## MnPt3 (Pm-3m): Approximate Co fraction x at which the ferromagnetic Curie temperature of ordered Mn1-xCoxPt3 passes through its minimum as Co replaces Mn (alloys with x = 0.25, 0.4, 0.5, 0.6 and 0.75 measured)
Measured results
value: 0.5 Co fraction x on the Mn site